Lithium tantalate has a 4.7 eV band gap.

Going from silver metagermanate to dilithium oxide, the band gap rises from 1.8 eV to 8.0 eV.

The band gap of Ca4Al2O6Fe2As2 is 0 eV, as it is metallic.

La4Ti3O12 is a wide-gap material. Its band gap is around 3.9 eV.

Calcium ferrite possesses a band gap of 1.9 eV.